The accepted value for the bandgap of Cs2CdGe3S8 is around 3.38 eV. Zn3GaInS6 possesses a bandgap of 3.26 eV. For KInSnS4, $E_g$ = 2.3 eV. Pb7S2Br10 has a bandgap of 2.0 eV. Ba4Hf1.056Zr2.944S12 has a bandgap of 1.88 eV. Cu2CdGeS4 has a bandgap of 2.05 eV. NaSn0.5Mn0.5S2 is a semiconductor with a bandgap of approximately 0.7 eV. The accepted value for the bandgap of Pb2As2S5 is 1.64 eV. Ba2As1.25Sb0.75S5 is a semiconductor whose bandgap is around 1.82 eV. SnS0.1Se0.9 is a semiconductor whose bandgap is 0.86 eV.